Rb2LiVO4
Bandgap: 3.8 eV

Lu0.5Ho0.5VO4
Bandgap: 3.68 eV

Lu0.5Nd0.5VO4
Bandgap: 3.65 eV

tetravanadium heptoxide (V4O7)
Bandgap: 0.15 eV

Mg3(VO4)2
Bandgap: 3.85 eV

V3Ge2
Bandgap: 0 eV